The band gap is 0.17 eV for indium monoantimonide (InSb), 0.24 eV for Mg3Sb1.1Bi0.9, 4.2 eV for Ba₂ScSbO₆ and 0.27 eV for Mg3Sb1.4Bi0.6.